Cu2GeS1.2Se1.8
Band-gap energy: 1.26 eV

CrPS4 (C2)
Band-gap energy: 2.0 eV

Bi2Te1.6S1.4
Band-gap energy: 0.2 eV

Cu2BaGeS4
Band-gap energy: 2.49 eV

Cs4GeP4S12
Band-gap energy: 3.1 eV

Ag2SrSiS4
Band-gap energy: 2.08 eV